Ag₂SO₃'s band gap is around 3.31 eV. The band gap of Ag₃Sb is 0 eV, as it is metallic. AgCrSe₂ is a semiconductor. Its band gap is around 0.5 eV. For Ag, the band gap is zero.